Si6O3H6 has a bandgap of 2.6 eV. PrFeO3 possesses a bandgap of about 1.99 eV. GdFe2BiO6 is characterized by a bandgap of 1.8 eV. Na2Ti6O13 (E_g = 3.5 eV) is a wide-gap material. Y3Al5O12 is known to have a bandgap of approximately 6.5 eV. E_g(Lu0.5Nd0.5VO4) = 3.65 eV.